Band-gap energy
- AgBr0.75I0.25: 2.45 eV
- Pb0.9Cd0.1I2: 2.4 eV